According to lab measurements, CrPS4 (C2/m, (001) face) has a work function of 4.9 eV.

In the laboratory, Al (Fm-3m, surface, (110) face, fcc) shows a work function of 4.06 eV.

According to lab measurements, CsPbBr3 (Pnma, film) has a work function of 5.32 eV.

According to lab measurements, PbBi1.2Sb0.8Te4 (R-3m, surface, (001) face, 300 K) has a work function of 4.8 eV.

According to lab measurements, Ni (Fm-3m, surface, (111) face, fcc) has a work function of 5.35 eV.

In the laboratory, FeSe (P4/nmm, surface, (001) face) shows a work function of 5.047 eV.

In the laboratory, In2O3 (Ia-3, film, 24 nm) shows a work function of 4.3 eV.

According to lab measurements, Pd (Fm-3m, (100) face) has a work function of 5.65 eV.

In the laboratory, Rh (Fm-3m, (110) face) shows a work function of 4.86 eV.

According to lab measurements, Bi2Se3 (R-3m, surface, (001) face, 300 K) has a work function of 5.6 eV.

In the laboratory, Ag (Fm-3m, film) shows a work function of 4.23 eV.

According to lab measurements, Fe (Im-3m, (001) face) has a work function of 4.67 eV.

According to lab measurements, Re (P63/mmc, (0001) face) has a work function of 5.15 eV.

In the laboratory, CuCSN (R3m, 3-layer polytype, film) shows a work function of 4.98 eV.

According to lab measurements, Pt (Fm-3m, surface, (111) face, fcc) has a work function of 5.77 eV.

According to lab measurements, LaTe3 (Cmcm, film, 20 nm, (010) face) has a work function of 4.7 eV.

According to lab measurements, PrB5.87 (Pm-3m, (100) face, 300 K) has a work function of 2.73 eV.

According to lab measurements, Ag (Fm-3m, surface, (100) face, fcc) has a work function of 4.64 eV.

According to lab measurements, C (P63/mmc, few layer, 2 layers, bilayer graphene, 300 K) has a work function of 4.37 eV.

In the laboratory, Au (Fm-3m, (111) face) shows a work function of 5.18 eV.

According to lab measurements, Al (Fm-3m, surface, (110) face, fcc) has a work function of 4.3 eV.

In the laboratory, Au (Fm-3m, surface, (110) face, fcc, (2x1) missing-row reconstructed surface) shows a work function of 5.39 eV.

According to lab measurements, MoS2 (P63/mmc, monolayer) has a work function of 4.45 eV.

In the laboratory, In (I4/mmm) shows a work function of 4.12 eV.

In the laboratory, LaB6 (Pm-3m, (100) face, 300 K) shows a work function of 2.6 eV.

According to lab measurements, Bi1.75Sb0.25Te1.85Se1.15 (R-3m, surface, (001) face, tetradymite solid solution, 300 K) has a work function of 5.15 eV.

According to lab measurements, WSe2 (P63/mmc, monolayer) has a work function of 3.95 eV.

According to lab measurements, MoS2 (P63/mmc, few layer, 3 layers, 2H trilayer, 300 K) has a work function of 4.59 eV.

According to lab measurements, BiTeCl (P63mc, surface, (001) face, 300 K) has a work function of 4.5 eV.

In the laboratory, Sr (Fm-3m) shows a work function of 2.59 eV.

According to lab measurements, TlBi0.4Sb0.6Te2 (R-3m, surface, (001) face, 300 K) has a work function of 4.85 eV.

According to lab measurements, Nb (Im-3m, (211) face) has a work function of 4.45 eV.